RbCl (Fm-3m, film) | measured | highest zone-centre phonon 118 cm⁻¹
VCu3Se4 (P-43m, nanostructure) | measured | highest zone-centre phonon 345.8 cm⁻¹
LiMn2O4 (Fd-3m, powder, cubic spinel) | measured | highest zone-centre phonon 627 cm⁻¹
Sr2ScFeO5 (Ima2, powder, 295 K) | measured | highest zone-centre phonon 697 cm⁻¹